[measured] H5C2NO2 (P21, 103 K): unit cell = 9.0 Å³ per atom
[measured] CeMgIn (P-62m): unit cell = a = 7.75 Å, c = 4.78 Å
[measured] H5WC3Cl4O3 (C2/c, 100 K): unit cell = 14.6 Å³ per atom
[measured] USnPt (F-43m): unit cell = a = 6.62 Å, 24.1 Å³ per atom
[measured] FePH4O6 (Pbca): unit cell = a = 8.72 Å, b = 9.88 Å, c = 10.12 Å, 9.1 Å³ per atom
[measured] ErCoSn (Pnma): unit cell = a = 7.1 Å, b = 4.5 Å, c = 7.45 Å, 19.8 Å³ per atom
[measured] Tl2HgGeTe4 (I-42m): unit cell = a = 8.36 Å
[measured] Na4ReN3 (Cc, 293 K): unit cell = a = 10.9 Å, b = 6.02 Å, c = 8.94 Å
[measured] Ba4DyRu3O12 (R-3m, powder): unit cell = a = 5.86 Å, c = 29.07 Å
[measured] CaC2S2(OF)6 (R-3, powder): unit cell = a = 5.61 Å
[measured] SmPO4 (P21/c, powder): unit cell = b = 6.89 Å
[measured] InAs0.7P0.3 (F-43m, 300 K): unit cell = a = 6 Å
[measured] NaMnF3 (Pnma): unit cell = a = 5.75 Å, b = 8 Å, c = 5.55 Å, 12.8 Å³ per atom
[measured] Er6OsTe2 (P-62m, powder): unit cell = c = 4.11 Å
[measured] CaCuGe2O6 (P21/c, 200 K): unit cell = 11.7 Å³ per atom
[measured] FePd4 (Fm-3m): unit cell = a = 3.86 Å